The band gap of VC is 0 eV, as it is metallic.

What is the band gap of Sc₃FeC₄? It has none, as it is a metal.

Mo₃C₂ is a metallic conductor, and has no band gap.

Al₅C₃N is known to have a band gap of approximately 2.2 eV.